| Compound | E_g (eV) |
|---|---|
| CaNi3 | 0 |
| nickel thiogallate (NiGa2S4) | 1.5 |
| Ni3Sn2S2 | 0 |
| NpNiSi2 | 0 |
| Ni3Th7 | 0 |
| LaNiAsO | 0 |